Palladium diantimonide (PdSb2) has a band gap of 0 eV. It is a metal.

The conduction band of SbI3(S8)3 lies 2.52 eV above its valence band.

Consider aluminium antimonide, which has a band gap of 1.6 eV.

How wide is the band gap in Cs3Bi0.96Sb1.04Br9? It's about 2.47 eV.